ScV0.5P0.5O4 is a wide-gap material whose band gap is 3.46 eV.

YFe₄P₁₂ is a metal, with no band gap.

Consider Na₃InP₂, which has a band gap of 1.37 eV.

ThPS has a band gap of 0 eV. It is a metal.